Going from KMnCuTe2 to Sr2ZnCu2(SO)2, the energy gap rises from 0.95 eV to 2.7 eV. Consider Cu2PHO5, which has an energy gap of 3.2 eV. CuTe2Cl is a semiconductor whose energy gap is 1.2 eV. GaCuO2 (Pna21) is known to have an energy gap of 1.47 eV. Cu2WO4 is known to have an energy gap of 1.97 eV. CuNbN2 exhibits an energy gap of 1.3 eV. Cu2ZnSiS4 is a wide-gap material whose energy gap is 3.04 eV. For CuIn5Te8, the energy gap is 0.94 eV. What is the energy gap of Cu4Al3? It has none, as it is a metal.